What is the gap of KBa₂Ta₃O₁₀? It is about 3.5 eV.

The valence and conduction bands of Sr₂Ta₂O₇ are separated by about 4.6 eV.

TaAgSe₂O₇ exhibits a gap of approximately 3.55 eV.

Ta₂Re₃ has a gap of 0 eV. It is a metal.

TaGe₂ has no gap: it is a metal.

CaTa₂O₆ has a 4.0 eV gap.

Tl₃TaS₄ possesses a gap of 2.6 eV.

What is the gap of Ta₃Au? It has none, as it is a metal.

SbTaO₄ has a wider gap (3.7 eV) than RbTaGeS₅ (1.92 eV).